When Li2WO4 (R-3) is measured, the melting point is 1010 K.

Researchers measured TiNi (Pm-3m) and found that its melting point is 1583 K.

Researchers measured Tl2S (R3) and found that its melting point is 725 K.

Researchers measured C20H14N2S6 (P21/c) and found that its melting point is 559 K.

Researchers measured CePO4 (P21/c) and found that its melting point is 2318 K.

Researchers measured RbCoCl3 (P63/mmc) and found that its melting point is 759 K.

Researchers measured CdS (P63mc) and found that its melting point is 1748 K.

When Mg2P2O7 (C2/m) is measured, the melting point is 1655 K.

When ZrC (Fm-3m) is measured, the melting point is 3845 K.

When LiGaBr4 (P21/c, powder) is measured, the melting point is 477 K.

When MgO (Fm-3m) is measured, the melting point is 3098 K.

When Sc2SiO5 (C2/c) is measured, the melting point is 2160 K.